In1.8W0.2O3 (Ia-3, film) | measured | unit cell a = 10.19 Å
Cs2ThN6O18 (P21/c, 123 K) | measured | unit cell 14.50 Å³ per atom